Laboratory data

formula, source, unit cell
"Sm2O3 (C2/m, powder)", measured, "a = 14.16 Å, b = 3.621 Å, c = 8.84 Å"
FeB2Mo2 (P4/mbm), measured, "a = 5.807 Å, c = 3.142 Å, 10.60 Å³ per atom"
"C6H4O (P21/c, 100 K)", measured, 9.69 Å³ per atom
"K2PtF6 (P-3m1, powder, 298 K)", measured, "a = 5.778 Å, c = 4.635 Å"
ScNiSn (P-62m), measured, "a = 7.202 Å, c = 3.533 Å"
"H11C5N6ClO (P21/c, 243 K)", measured, 9.87 Å³ per atom
"H8C5N3Cl (P21/m, 173 K)", measured, 10.14 Å³ per atom
Ta2VO6 (P42/mnm), measured, "a = 4.667 Å, c = 9.129 Å, 11.05 Å³ per atom"
"C8H8O6Zn (C2/c, 100 K)", measured, 9.61 Å³ per atom
YbMn2Sb2 (P-3m1), measured, "a = 4.522 Å, c = 7.439 Å, 26.35 Å³ per atom"
"BaCu1.14In0.86P2 (I4/mmm, 173 K)", measured, "a = 4.077 Å, c = 13.451 Å"
"BaLaMnSbO6 (C2/m, 300 K)", measured, b = 5.764 Å